Pt3In2 has no gap: it is a metal.

For LuIn3, the gap is zero.

The gap of UPdIn is 0 eV, as it is metallic.

The accepted value for the gap of InBr is 2.13 eV.

Another example is In0.99Ga0.01As, with a gap of 0.41 eV.

InTl has a gap of 0 eV. It is a metal.